Laboratory data

[experimental] Mo (Im-3m): Pressure dependence of the thermal expansion of bcc Mo, reported as (dK_T/dT)_P, which equals K_T^2 times the pressure slope of the volume expansion coefficient (K_T = 260 GPa); negative means that the expansion coefficient falls under pressure. Fitted to measured volumes up to 31 GPa at 300-1673 K, uncertainty 0.001 GPa/K: value = -0.019 GPa/K
[experimental] Fe2O3 (R-3c, powder): Clapeyron slope dP/dT of the boundary at which Cmcm (CaIrO3-type) Fe2O3 forms from the intermediate Rh2O3(II)-type or perovskite high-pressure phase, near 59 GPa; positive means the transition pressure rises with temperature: value = 0.0022 GPa/K